The energy gap is 0.84 eV for CdTl2Se4, 1.63 eV for Ba(CuSe)2, 2.22 eV for Ba2ZnCu2(SeO)2 and 1.55 eV for Ag2In2GeSe6.